Table 5. Forbidden gap of some solids
Material	Eg (eV)
ZnS2	2.7
LaZn11	0
Cu2ZnSnS0.92Se3.08	1.19
ZnRh2O4	2.2
CaMgZnN2	2.45
Sr2Ni0.2Zn0.8TeO6	4.05
RbZn2BBr2O3	5.79
Zn0.07Cd0.93S	2.5
ZnAg	0
Li0.2Zn0.8Ge1.2Ga0.8N3	3.16